Experiment gives GdBaCo2O5.49 (Pmmm, powder, layered double perovskite, 1x2x2 orthorhombic vacancy ordered, 300 K) a unit cell of a = 3.881 Å, b = 7.832 Å, c = 7.535 Å.

Experiments find that La5Sn3I (P63/mcm) has a unit cell of a = 9.673 Å, c = 6.987 Å, 31.45 Å³ per atom.

Experiment gives LiCSO3F3 (P21/c, 293 K) a unit cell of 13.76 Å³ per atom.

Experiments find that H2V3O8 (Pnma, powder, orthorhombic, Pnma setting, 293 K) has a unit cell of a = 16.859 Å, b = 3.634 Å, c = 9.326 Å.

Experiments find that TiRuP (P-62m) has a unit cell of a = 6.303 Å, c = 3.567 Å.

Experiment gives Cd3Au (P63cm) a unit cell of a = 8.147 Å, c = 8.511 Å, 20.38 Å³ per atom.

Experiments find that Cu0.138Ag0.862I (F-43m) has a unit cell of a = 6.442 Å.

Experiment gives GaTe (P63/mmc, film) a unit cell of a = 4.1 Å.

Experiments find that HgTe (F-43m) has a unit cell of a = 6.462 Å.

Experiments find that Cu2CdGeS2.4Se1.6 (Pmn21) has a unit cell of a = 7.839 Å, b = 6.68 Å, c = 6.41 Å.

Experiment gives TaCo2 (Fd-3m) a unit cell of a = 6.71 Å, 12.59 Å³ per atom.

Experiments find that RbAlH8N4 (P4/n) has a unit cell of a = 7.406 Å, c = 5.386 Å, 10.55 Å³ per atom.